The valence and conduction bands of B6Si are separated by 0.5 eV.

Yttrium diboride (YB2) is a metal (E_g = 0 eV).

YSeBO2 has a 3.45 eV gap.

CeRh3B2 has a gap of 0 eV. It is a metal.

AlBMo is a metal (E_g = 0 eV).

The valence and conduction bands of YMoB4 are separated by approximately 0.28 eV.

The gap of ThNi2B2C is 0 eV, as it is metallic.

Nb3B2 has a gap of 0 eV. It is a metal.

Magnesium heptaboride (E_g = 1.9 eV) is a semiconductor.

What is the gap of YRh3B? It has none, as it is a metal.